Energy gap
- Cu2ZnSn0.8Si0.2Se4: 1.3 eV
- cuprous ferrite (CuFeO2): 1.5 eV
- LaOCuS: 3.1 eV
- copper(I) chloride (CuCl): 3.4 eV